composition, source, direction of the moments
"Li2VSiO5 (P4/nmm, by magnetic susceptibility, on a single crystal)", measured, in the basal plane
"Ba2IrO4 (I4/mmm, at 50 K, by resonant magnetic x-ray scattering, on a single crystal)", measured, along [110]
"TbMnO3 (Pnma, of the Mn moments, in a cycloid, at 12 K, by neutron diffraction, on a powder, for Mn)", measured, in the plane of the 5.9 Å and 7.4 Å axes
CsCuCl3 (P6122), measured, in the basal plane
"N2SeU2 (P-3m1, at 4 K, by neutron diffraction)", measured, along c
"Ge2Ni2Tb (I4/mmm, of the Tb moments, for Tb)", measured, along c
"Mn(BiTe2)2 (R-3m, from the anisotropic magnetic susceptibility, on a single crystal)", measured, along c
"CrSb2 (Pnnm, by neutron diffraction)", measured, "in the plane of the 6.03 and 3.27 Å axes, about 28° from the 3.27 Å axis"
"SrMn2As2 (P-3m1, down to 1.8 K, by magnetic susceptibility, on a single crystal)", measured, in the basal plane
"TbSi2Ru2 (I4/mmm, of the Tb moments, below 5 K, by magnetisation measurements, on a single crystal, for Tb)", measured, along c
"NdZn (Pm-3m, in a non-collinear structure, at 4.2 K, from magnetisation curves, on a single crystal)", measured, along ⟨110⟩
"AuSnTb (P63mc, at 1.6 K, by neutron diffraction)", measured, in the basal plane